Ruthenium has a band gap of 0 eV. It is a metal. The band gap of BaRh₂ is 0 eV, as it is metallic. What is the band gap of NpRh₃? It has none, as it is a metal. Rh₃La₇ is metallic, so its band gap is 0 eV.